Another example is lithium indium telluride, with a bandgap of approximately 1.5 eV. BaSrInO3F is a wide-gap material with a bandgap of 4.08 eV. In3GaAs4 and zinc indium selenide (ZnIn2Se4) have bandgaps of 0.57 and 1.82 eV, respectively. Copper indium disulfide exhibits a bandgap of around 1.53 eV. For Al0.08In1.92Se3, Eg = 1.8 eV. Tetraindium tritelluride has a bandgap of approximately 0.48 eV. Going from Ga0.90In0.10Se to cadmium indium sulfide, the bandgap rises from 1.92 eV to 2.28 eV. For Al0.9In1.1Se3, Eg = 2.3 eV.